Forbidden gap
- Ca2CdP2: 1.98 eV
- Ca2Cu6P5: 0 eV
- Ca2Si5N8: 4.96 eV
- CaBi2Nb2O9: 3.46 eV
- CaPtAs: 0 eV
- Na2CaV4O12: 2.92 eV